Some typical values of the forbidden gap are 0 eV for GePdYb, 0.35 eV for GePb4Se5, 2.6 eV for Mn0.55Zn0.45GeN2, 0 eV for CoGeY, 2.49 eV for Cu2BaGeS4 and 0.2 eV for RuSi0.5Ge0.5.